| Compound | $E_g$ (eV) |
|---|---|
| Cu2.09Zn1.06Ge0.95Se4 | 1.31 |
| Co2Ge3Te3 | 0.77 |
| GeP | 0.9 |
| Ge(BiTe2)2 | 0.2 |
| CsLaGeS4 | 3.6 |
| EuCdGeSe4 | 2.25 |